| Crystal | Eg (eV) |
|---|---|
| Sr2SnS3F2 | 3.06 |
| copper magnesium tin sulfide | 1.6 |
| BaCoSO | 1.3 |
| thallium tetrathiophosphate | 2.2 |
| elemental sulfur (S) | 2.6 |
| Ba2SnS5 | 2.38 |
| Zn0.05Cd0.95S | 2.48 |
| Pb5S2I6 | 1.8 |
| RbCuZrS3 | 1.44 |
| Tl2Sn(AsS3)2 | 1.68 |